Al4SiC4 is characterized by a band gap of 2.5 eV.

Mg3Al2Si3O12 exhibits a band gap of approximately 8.7 eV.